The accepted value for the bandgap of barium bismuth niobate is approximately 3.3 eV. It takes 0.9 eV to lift an electron across the bandgap of BaBiSe₃. The bandgap of Li₂BaSiSe₄ (2.47 eV) is narrower than that of BaPS₃ (4.3 eV). What is the bandgap of BaNi₂P₂? It has none, as it is a metal. Ba₃In₂Ag₂Se₂O₅ is known to have a bandgap of 1.44 eV.